The energy gap in Rb1.56Ni0.78Ti7.22O16 amounts to about 2.45 eV. RbTb2CuSe4 is known to have an energy gap of about 1.62 eV. Consider rubidium hexaiodotellurate(IV), which has an energy gap of around 1.43 eV. RbSb and RbAu(IO3)4 have energy gaps of 0.88 and 2.5 eV, respectively. The valence and conduction bands of RbNdTa2O7 are separated by approximately 4.54 eV. The energy gap in RbCuZrS3 amounts to around 1.44 eV. What is the energy gap of rubidium iodide? It is 6.1 eV. RbPbCO3F (E_g = 4.1 eV) is a wide-gap material. Rb6Ta4S25 has an energy gap of 2.35 eV.